Take the bandgap of BiTeBr to be approximately 0.62 eV. For Pd3Bi2Se2, the bandgap is zero. For RbBiS2, E_g = 1.36 eV. Bi2Te2.1Se0.9 is a narrow-gap material with a bandgap of 0.33 eV.